AgBr0.75I0.25 is a semiconductor with a band gap of about 2.45 eV. NiAg2O2 is a metal ($E_g$ = 0 eV). How wide is the band gap in Ag2BaGeS4? It's about 2.12 eV. The valence and conduction bands of silver aluminum disulfide are separated by about 3.13 eV.